Rb2Gd4Cu4S9
Band gap: 1.94 eV

RbTaN2
Band gap: 2.5 eV

Rb3Bi2Br9
Band gap: 2.62 eV

RbCuTeS3
Band gap: 1.95 eV

Rb2SnBr5.5I0.5
Band gap: 2.29 eV

ReSi2
Band gap: 0.13 eV